Ba3In2Cu2Se2O5
Forbidden gap: 1.32 eV

CuAlBrCl3
Forbidden gap: 4.39 eV